The bandgap is 1.38 eV for RuS1.96, 3.25 eV for Na2ZnGe2S6, 0 eV for nickel antimonide sulfide (NiSbS), 2.83 eV for SrZnSnS4, 2.35 eV for (K3I)SmB12(GaS4)3, 2.59 eV for Li4CdSn2S7, 1.36 eV for RuS1.95, 3.4 eV for Li0.6Ag0.4GaS2, 1.5 eV for AgPbSbS3 and 2.31 eV for AsI3(S8)3.